Eg(Li0.062Ni0.938O) = 3.89 eV.

What is the energy gap of U₃Ni₃Sn₄? It has none, as it is a metal.

Ni₃Bi₂S₂ has no energy gap: it is a metal.

Another example is NiMoO₄ (C2/m), with an energy gap of about 2.2 eV.